The band gap of Zn0.9Ga0.1N0.1O0.9 is about 2.82 eV.

V5O9 has a band gap of approximately 0.2 eV.

The conduction band of CrVO4 lies 2.6 eV above its valence band.

E_g(LiH3(SeO3)2) = 4.9 eV.